Values from experiment

formula & method & unit cell \\
\hline
KHo2CuSe4 (Cmcm) & experiment & a = 4.09 Å, b = 13.829 Å, c = 14.234 Å, 25.16 Å³ per atom \\
GeO2 (P3221, 295 K) & experiment & a = 4.989 Å, c = 5.653 Å \\
NdSb2Pd (P4/nmm) & experiment & a = 4.44 Å, c = 9.703 Å, 23.91 Å³ per atom \\
Sn0.6In0.4Te (Fm-3m, rock salt) & experiment & a = 6.28 Å \\
Co23B6 (Fm-3m) & experiment & a = 10.462 Å \\
LuP3O9 (R-3, 100 K) & experiment & a = 20.911 Å, c = 12.086 Å, 14.67 Å³ per atom \\
Mg3Sb2 (P-3m1) & experiment & a = 4.573 Å, c = 7.229 Å, 26.18 Å³ per atom \\
Sr2GdRuO6 (P21/c, powder) & experiment & a = 5.798 Å, b = 5.832 Å \\